Bandgap
- SnC2(SN)2: 3.37 eV
- AgCNO: 4.0 eV